Li0.2Na0.8AsSe2
Band gap: 1.57 eV

MgSiAs2
Band gap: 1.83 eV

Ga0.877In0.123As0.112Sb0.888
Band gap: 0.58 eV

SrRu2As2
Band gap: 0 eV